LaAgSb2
Band gap: 0 eV

AgGaSnSe4
Band gap: 1.7 eV

Ag0.25Zn0.75
Band gap: 0 eV

AgLaSiS4 (P21/c)
Band gap: 3.33 eV